Reported measurements

## MnNi2Sn (Fm-3m): volume compressibility (fractional volume decrease per unit pressure) at zero pressure
Experimental results
value: 8.64 10^-3 GPa^-1

## Y2O3 (Ia-3, nanostructure): Linear compressibility of the cubic lattice constant, -(1/a)(da/dP), at zero pressure in 37 nm particles, from data up to 12 GPa; positive means a shrinks under pressure (uncertainty 0.5)
Experimental results
value: 2.5 10^-3 GPa^-1